formula, source, value [K]
"Mn3GaC (Pm-3m, powder): Curie temperature: second-order transition between ferromagnetic order (below) and the paramagnetic state (above)", lab-measured, 242